HfGeTe4 is known to have a bandgap of approximately 0.6 eV.

Gallium(III) telluride (Ga2Te3) is characterized by a bandgap of about 1.1 eV.

How wide is the bandgap in PbBi4Te7? It's 0.2 eV.

BaBiTe3 is a narrow-gap material whose bandgap is about 0.26 eV.

Consider Cd0.277Hg0.723Te, which has a bandgap of 0.2 eV.

What is the bandgap of ditellurium bromide (Te2Br)? It is 0.6 eV.

Nickel orthotellurate is a semiconductor with a bandgap of 2.6 eV.

For YCuTe2, the bandgap is around 0.6 eV.

For MnCdTe2, $E_g$ = 2.1 eV.

Another example is Hg3Te2I2, with a bandgap of about 1.93 eV.